Measured properties

[experimental] As (R-3m): elastic constant C13 = 64.3 GPa